ZnPS3
Forbidden gap: 3.4 eV

SrGa2S4
Forbidden gap: 4.4 eV

Tl2Sn(AsS3)2
Forbidden gap: 1.68 eV

Li2PbSiS4
Forbidden gap: 2.51 eV

SnS0.1Se0.9
Forbidden gap: 0.86 eV

Cu2MgSnS4
Forbidden gap: 1.6 eV